Hg₃Li is a metal, with no gap. What is the gap of K₂Hg₃Ge₂S₈? It is approximately 2.7 eV. The accepted value for the gap of HgCl₂ is approximately 4.4 eV. Hg₄Na is a metal (E_g = 0 eV). Hg₅Tl₇ is metallic, so its gap is 0 eV. The gap in Hg0.85Mn0.15Se amounts to 0.41 eV. Hg(CNO)₂ (E_g = 4.4 eV) is a wide-gap material. HfOsP has a gap of 0 eV. It is a metal. Hf₃Ge₂ has no gap: it is a metal. Another example is Hf₃Fe(CuS₄)₂, with a gap of about 0.22 eV.